| Material | Bandgap (eV) |
|---|---|
| SiP | 1.71 |
| SrSnP | 0 |
| Eu3In2P4 | 0.5 |
| Pa | 0 |
| Sr1.3Pb0.7GeSe4 | 1.65 |
| Pb3Nb2O8 | 2.72 |